Experiments find that CeAs (Fm-3m, for Ce) has an ordered moment of 0.85 μB. Experiment gives Ce3Te4 (I-43d, powder, for Ce, 1.5 K) an ordered moment of 0.66 μB. Experiment gives Ni0.5Pt0.5 (Fm-3m, for Ni) an ordered moment of 0.28 μB. Experiments find that TbAlNi (P-62m, for Tb, 2 K) has an ordered moment of 8.1 μB. Experiments find that YFe10Mo2 (I4/mmm, for Fe, 6 K) has an ordered moment of 1.6 μB. Experiments find that Tb5Ni2In4 (Pbam, powder, for Tb, 2 K) has an ordered moment of 8.5 μB. Experiment gives Co0.5Pd0.5 (Fm-3m, film, for Pd) an ordered moment of 0.4 μB. Experiments find that SrMnSb2 (Pnma, orthorhombic Pnma, for Mn, 80 K) has an ordered moment of 4 μB. Experiments find that Gd(MnGe)2 (I4/mmm, polycrystal, for Gd, 5 K) has an ordered moment of 7 μB. Experiment gives CoPS3 (C2/m, monoclinic layered, for Co, 10 K) an ordered moment of 3.5 μB. Experiment gives Mn2CrSbO6 (P21/c, powder, for Mn, 2 K) an ordered moment of 4.8 μB. Experiment gives SrFeO2 (P4/mmm, at 10 K, by neutron diffraction, on a powder, for Fe) an ordered moment of 3.6 μB.